For ZnSe0.91Te0.09, the energy gap is about 2.42 eV.

Another example is BaZnSnSe4, with an energy gap of 1.88 eV.

K3Rb3Zn4Sn3Se13 is a semiconductor whose energy gap is around 2.6 eV.

The energy gap in zinc nitride fluoride amounts to 2.8 eV.

ZGP is a semiconductor with an energy gap of around 2.2 eV.

MgZn5 has no energy gap: it is a metal.